The band-gap energy is 1.35 eV for ZnSc2Se4, 0.9 eV for ZnAs, 2.36 eV for Na2ZnGe2Se6, 0.23 eV for BaZn2As2, 2.22 eV for Cu1.93Zn0.98Si1.03Se4 and 2.52 eV for Zn0.25Mn0.75Ga2Se4.